Laboratory data

composition & method & band gap [eV] \\
\hline
NbNO (P21/c, film) & experiment & 2.1 \\
ZnFe4CoO8 (Fd-3m, diffuse reflectance) & experiment & 1.31 \\
Rh2S3 (Pbcn, thermal activation, 300 K) & experiment & 0.8 \\
Ba5Nb4O15 (P-3m1, powder, diffuse reflectance onset) & experiment & 3.91 \\
Sr2ZnGe2O7 (P-421m, powder, diffuse reflectance, 295 K) & experiment & 4.31 \\
NbFeO4 (P2/c, nanostructure, diffuse reflectance) & experiment & 1.81 \\
CsPbBr1.5Cl1.5 (Pnma, optical absorption, 295 K) & experiment & 2.8 \\
AgGaO2 (Pna21, powder) & experiment & 2.2 \\
Bi0.901Sb0.099 (R-3m, angle-resolved transverse magnetoresistance, 1.4 K) & experiment & 0.01 \\
SrPd3O4 (Pm-3n, ceramic, cubic NaPt3O4-type, transport measurements) & experiment & 0.22 \\
TiSnO3 (R-3, powder, diffuse reflectance) & experiment & 1.82 \\
Sr2CaTeO6 (P21/c, ceramic, monoclinic double perovskite, UV-vis diffuse reflectance) & experiment & 3.75 \\
Te0.5Se0.5 (P3221, film, transmittance and reflectance) & experiment & 1.13 \\
PbI2 (P63mc, nanostructure, 27 nm, band-edge photoluminescence peak wavelength) & experiment & 2.44 \\
SrGeO3 (C2/c, optical transmission) & experiment & 5.2 \\
Ba2Cd(BO2)6 (R-3, powder, UV-vis-NIR diffuse reflectance) & experiment & 4.59 \\